Values from experiment

When In4Te3 (Pnnm) is measured, the unit cell is a = 12.756 Å, b = 15.63 Å, c = 4.441 Å, 31.62 Å³ per atom. When C8H7CoN3O2S2 (P-1, 298 K) is measured, the unit cell is 12.50 Å³ per atom. Researchers measured CaTeCO5 (Pbca) and found that its unit cell is a = 6.988 Å, b = 11.201 Å, c = 10.566 Å, 12.92 Å³ per atom. When TeH2NF5 (P21, 160 K) is measured, the unit cell is 12.69 Å³ per atom. When La5C2Br9 (Pnma, 293 K) is measured, the unit cell is a = 11.309 Å, b = 9.948 Å, c = 16.491 Å, 28.99 Å³ per atom. When SrMgSnSe4 (Fdd2, 293 K) is measured, the unit cell is a = 21.76 Å, b = 21.858 Å, c = 13.406 Å, 28.47 Å³ per atom. When Rb4Fe2O5 (C2/c) is measured, the unit cell is a = 7.114 Å, b = 17.5 Å, c = 7.253 Å. Researchers measured Fe7P6O24 (P-1) and found that its unit cell is 11.43 Å³ per atom. Researchers measured ZrFeSi (Pnma, powder) and found that its unit cell is a = 6.407 Å. When SrFeAsF (Cmme, powder, orthorhombic low-temperature phase, 2 K) is measured, the unit cell is a = 5.669 Å, b = 5.626 Å, c = 8.932 Å. When C20H8N2S4 (P21/c, 173.1 K) is measured, the unit cell is a = 11.247 Å, b = 5.014 Å. When Ti3AlC2 (P63/mmc, powder, 312 MAX phase, hexagonal, 300 K) is measured, the unit cell is a = 3.075 Å, c = 18.567 Å. When K1.1Na0.9Mg(CO3)2 (R-3m) is measured, the unit cell is a = 5.088 Å, c = 17.022 Å. When Sm2CoNiO6 (Pnma) is measured, the unit cell is a = 5.408 Å, b = 7.534 Å, c = 5.31 Å. Researchers measured Ba2Cu2Ni(SeO)2 (I4/mmm, powder) and found that its unit cell is a = 4.113 Å, c = 19.445 Å. Researchers measured HoSb (Fm-3m, rock salt) and found that its unit cell is a = 6.13 Å.